| Crystal | Band gap (eV) |
|---|---|
| Fe₂Mo₃O₈ | 1.0 |
| Ba₂MgMoO₆ | 2.7 |